formula, source, value [S/cm]
"C18H12CuS12 (P-1, powder, 295 K): Room-temperature electrical conductivity of a compressed pellet of [Cu(tmdt)2] microcrystals under 15 kbar of applied pressure (compression, not biaxial strain); it rises almost linearly with pressure from about 7 S/cm at ambient pressure", measured, 110